Measured properties

## CeFe9Si4 (I4/mcm, powder, tetragonal, ordered NaZn13-derived)
Lab-measured results
unit cell: a = 7.89 Å, c = 11.67 Å

## Ba0.92Ni4Sb6.7Sn5.3 (Im-3)
Lab-measured results
unit cell: a = 9.2 Å

## V3Pt (Pm-3n, powder)
Lab-measured results
unit cell: a = 4.82 Å

## C11H7ClO3 (P-1, 290 K)
Lab-measured results
unit cell: 10.9 Å³ per atom

## ZrH7CN4F5 (Pnma, 295 K)
Lab-measured results
unit cell: a = 6.65 Å, b = 6.95 Å, c = 16.05 Å, 10.3 Å³ per atom

## C4H7NO (P-1, 296 K)
Lab-measured results
unit cell: 8.6 Å³ per atom

## YbNi4P2 (P42/mnm, powder, tetragonal ZrFe4Si2 type, 300 K)
Lab-measured results
unit cell: a = 7.06 Å, c = 3.59 Å

## C3H4O2 (P21, 150 K)
Lab-measured results
unit cell: 8.3 Å³ per atom

## H4C5N2O2 (P21, 294 K)
Lab-measured results
unit cell: 10.2 Å³ per atom

## SrDyCuS3 (Pnma, polycrystal)
Lab-measured results
unit cell: a = 10.2 Å, b = 3.94 Å, c = 12.97 Å

## AsS (P21/c, 293 K)
Lab-measured results
unit cell: 24.9 Å³ per atom

## Li2Mn3.076Ni0.924O8 (Fd-3m)
Lab-measured results
unit cell: a = 8.18 Å

## Mn(Pt0.172Pd0.828)5P (P4/mmm, tetragonal anti-CeCoIn5 type, 300 K)
Lab-measured results
unit cell: a = 3.89 Å, c = 6.86 Å

## B4.28C0.66Si0.06 (R-3m)
Lab-measured results
unit cell: a = 5.63 Å, c = 12.29 Å

## H15C6SN2Cl (P-1, 292 K)
Lab-measured results
unit cell: 9.7 Å³ per atom

## Ba2MgSi2O7 (C2/c, powder)
Lab-measured results
unit cell: a = 8.42 Å, b = 10.72 Å, c = 8.45 Å